How wide is the gap in Mo0.91W0.09Te2? It's 0.98 eV.

The valence and conduction bands of Sr2NiWO6 are separated by about 3.17 eV.

Another example is WSe2, with a gap of approximately 1.2 eV.

The gap in Pb2WO5 (C2/m) amounts to 3.9 eV.